Reported measurements

formula, source, value [Bi fraction x]
"CaAgSb (Pnma, polycrystal): Approximate Bi fraction x in CaAgSb1-xBix at which, with rising x, the room-temperature structure changes from orthorhombic Pnma to hexagonal P63mc (single-phase orthorhombic up to x = 0.6, both phases at x = 0.8, hexagonal at x = 0.9 and 1)", measured, 0.8